formula & method & value [cm-1 per % strain] \\
\hline
Te (P3221, nanostructure): Approximate decrease of the upper E Raman frequency (E2, 143 cm-1 unstrained) of bent Te nanowires per 1% of local peak uniaxial (not biaxial) tensile strain along the c axis, up to 2.3%; a positive value is a red shift & experiment & 1.2 \\